Table 6. Band gap of some solids
Material	Eg (eV)
Ca₁₂Al₁₄O₃₃	7.0
CaI₂	6.0
CaCl₂	10.5
CaC₆	0
ScCuCa0.01O2	3.91
CaRbFe₄As₄	0